It takes 4.75 eV to lift an electron across the band gap of Rb2Cd(SeO3)2. RhSe2 is a semiconductor. Its band gap is about 0.6 eV.